The accepted value for the bandgap of CuInS0.8Se1.2 is 1.09 eV.

The accepted value for the bandgap of Cu2BaGeS4 is 2.49 eV.